When Ti0.48Nb0.52N (Fm-3m, film) is measured, the unit cell is a = 4.32 Å. Researchers measured LaFePO (P4/nmm, ceramic, tetragonal ZrCuSiAs-type) and found that its unit cell is a = 3.964 Å, c = 8.512 Å. When Li0.3Na0.7NiO2 (R-3m) is measured, the unit cell is a = 2.941 Å, c = 15.408 Å. Researchers measured Ba2BiSb2 (Immm, 293 K) and found that its unit cell is a = 4.803 Å, b = 7.688 Å, c = 9.9 Å, 36.55 Å³ per atom.